Measured properties

| compound | plasma energy [eV], lab-measured |
|---|---|
| Ag (Fm-3m) | 9 |
| PdCrO2 (R-3m, in the basal plane, 295 K) | 4.3 |
| Ti (P63/mmc) | 2.5 |
| Nb (Im-3m, by far-infrared transmission, on a film) | 10 |
| La0.19Y0.81H2 (Fm-3m) | 4.3 |
| YNi2B2C (I4/mmm) | 4.2 |
| La3Ni2O7 (Cmcm, in the basal plane, 150 K) | 0.48 |
| PtSe2 (P-3m1, in the basal plane, at 10 K, from infrared reflectivity, on a single crystal) | 1.1 |
| Au (Fm-3m) | 9 |